How wide is the bandgap in La4Se3O4? It's 1.89 eV.

LaNi4Cu is metallic, so its bandgap is 0 eV.